NaH₃(SeO₃)₂
Bandgap: 4.95 eV

RbPbPSe₄
Bandgap: 2.07 eV

Ba₂GaSe₄
Bandgap: 1.63 eV

CuGaSe₂
Bandgap: 1.68 eV

Na₂ZnGe₂Se₆
Bandgap: 2.36 eV

Ag₂SeO₃
Bandgap: 3.72 eV